GaNb4S8 is a narrow-gap material with a band gap of approximately 0.13 eV.

With a band gap of approximately 1.9 eV, Ga0.51In0.49P is a semiconductor.

Cu0.635Ga0.62Ge0.375S2 has a band gap of approximately 2.29 eV.

CaGa2S4 is characterized by a band gap of 4.2 eV.

InGaZnO4's band gap is 3.5 eV.

The band gap of Ga3Zr5 is 0 eV, as it is metallic.

The band gap in Na2Ga2GeS6 amounts to 3.29 eV.

Al0.8Ga0.2Sb is a semiconductor. Its band gap is 1.49 eV.

The conduction band of HgGaInS4 lies about 2.41 eV above its valence band.

The accepted value for the band gap of Mn2Ga2S5 is approximately 1.58 eV.